How wide is the bandgap in Al2Ru? It's 0.3 eV. RuGa2 exhibits a bandgap of about 0.42 eV. CeRu4P12's bandgap is about 0.08 eV. RuS1.95 has a bandgap of 1.36 eV.